Li2Nd2Ti3O10
Band gap: 3.65 eV

scandium(III) oxide
Band gap: 6.0 eV

Ca3GeO
Band gap: 0.8 eV

boron trioxide (B2O3)
Band gap: 9.0 eV